Gap
- Rb2Hg3Sn2S8: 2.4 eV
- Cu2BaSnSeS3: 1.8 eV
- CaSnO3: 4.4 eV
- SrSn(PO4)2: 3.76 eV
- Sr2SnSe3F2: 2.24 eV
- BaCu2Ge0.3Sn0.7Se4: 1.57 eV